Na(FeSb3)4 is a metal, with no gap.

Cs2Sb2Sn3S10 possesses a gap of 2.34 eV.

LaSb is a metallic conductor, and has no gap.

What is the gap of CrSbS3? It is approximately 0.9 eV.